Table 4. Bandgap of some solids
Material	$E_g$ (eV)
Pr5Si3	0
PrSi	0
PrVO4	3.06
PrO2	2.0